tin hexaselenohypodiphosphate
Band gap: 1.73 eV

palladium(II) selenide
Band gap: 0.2 eV

arsenic selenide
Band gap: 2.1 eV

Cu1.95Zn1.1Sn0.96Se4
Band gap: 1.01 eV

beryllium selenide
Band gap: 4.2 eV

LaN₅Si₃
Band gap: 4.5 eV

Na₂Ba₆Si₄₆
Band gap: 0 eV

Ag₈SiSe₆
Band gap: 0.97 eV

osmium sesquisilicide
Band gap: 2.3 eV

Na₂SrSiS₄
Band gap: 3.87 eV